K0.8Ti1.73Li0.27O4
Bandgap: 3.79 eV

Li3Sb (hexagonal)
Bandgap: 1.0 eV

Li4CdGe2S7
Bandgap: 3.6 eV

Li2CuMo2O8
Bandgap: 1.54 eV

LiInSe2
Bandgap: 2.86 eV

LiGa2Rh
Bandgap: 0 eV

Li2Mg2Ge2S6
Bandgap: 3.18 eV

Li2ZnSiS4
Bandgap: 3.9 eV

LiAlB14
Bandgap: 1.82 eV

LiNiPO4
Bandgap: 5.1 eV